Cs4PbCl6 has a 4.37 eV gap. CsPb2Cl5 is a wide-gap material whose gap is about 4.27 eV. The gap of Cs2LiVO4 is approximately 3.7 eV. Cs2PtCl6 has a 2.16 eV gap. The valence and conduction bands of Cs2SnCl4.25Br1.75 are separated by 3.77 eV. Cs3Sb2I9 has a wider gap (2.04 eV) than Cs2FeP2Se6 (2.02 eV). Another example is Cs2Au2I6, with a gap of 1.31 eV. CsSnCl2.7Br0.3's gap is around 2.71 eV. CsEuAsS3 has a 2.0 eV gap.